Table 1. Forbidden gap of some solids
Material	$E_g$ (eV)
Bi₁₂SiO₂₀	3.25
Li0.016Ni0.984O	3.85
WO₂Cl₂	2.8
LaMnO₃	1.1